NiAsS (P213): Solubility limit of S in place of As in synthetic gersdorffite at 700 °C, given as the greatest S content per formula unit (1 in stoichiometric NiAsS): the S-rich end of the homogeneity range is NiAs0.77S1.23, so S replaces up to 23% of the As. This is a phase-equilibrium limit, not a defect energy | experimental | value 1.23 S atoms per formula unit